BaAu2S2 possesses an energy gap of 2.49 eV. Eg(BaCuTeF) = 2.3 eV.